| Material | E_g (eV) |
|---|---|
| BiCuTeO | 0.4 |
| CuTlTe2 | 0.9 |
| CsCu2Br3 | 3.89 |
| Cu0.59Ga0.575Ge0.42S2 | 2.41 |